Pb₇Bi₄Se₁₃
Band gap: 0.29 eV

Pb0.975Na0.025Se0.5S0.25Te0.25
Band gap: 0.28 eV

PbCl₂
Band gap: 4.88 eV

YPd₂Pb
Band gap: 0 eV